Ag3AsS3
Band-gap energy: 2.0 eV

Hg3AsSe4Br
Band-gap energy: 2.1 eV

Ag3AsO4
Band-gap energy: 1.55 eV

SiAs
Band-gap energy: 1.45 eV

ThAsSe
Band-gap energy: 0 eV

As
Band-gap energy: 0.3 eV

La4As3
Band-gap energy: 0 eV

KFe2As2
Band-gap energy: 0 eV

LaRh2As2
Band-gap energy: 0 eV

RbEr2AsS7
Band-gap energy: 2.42 eV